| Material | Band gap (eV) |
|---|---|
| RuS1.92 | 1.29 |
| RuSi | 0.26 |
| RuPAs | 0.8 |
| CoTa3S6 | 0 |
| BaS | 3.8 |
| ZrS2 | 1.68 |
| Fe2GeS4 | 1.36 |
| HgSO4 | 4.13 |
| K(NiS)2 | 0 |
| PdS2 | 0.7 |